Some typical values of the band gap are 1.6 eV for BaGe₇P₁₂ and 3.4 eV for barium dititanate (BaTi₂O₅).